Values from experiment

## Zr0.97Sc0.03O1.985 (P21/c)
Lab-measured results
unit cell: a = 5.152 Å, b = 5.204 Å, c = 5.31 Å

## NbTe2 (C2/m, powder, 295 K)
Lab-measured results
unit cell: a = 19.321 Å, b = 3.634 Å, c = 9.308 Å